BaFe2(PO4)2 is a semiconductor whose bandgap is approximately 1.5 eV. What is the bandgap of YFe2Ge2? It has none, as it is a metal.